Uranous oxide has a 2.1 eV band gap. Cuprous oxide (Cu2O) and yttrium oxysulphide (Y2O2S) have band gaps of 2.1 and 4.7 eV, respectively. YVSe2O8 is a semiconductor. Its band gap is about 2.7 eV. The conduction band of In2O3(ZnO)3 lies approximately 2.6 eV above its valence band. Lutetium gallium garnet (Lu3Ga5O12) is an insulator with a band gap of approximately 5.53 eV.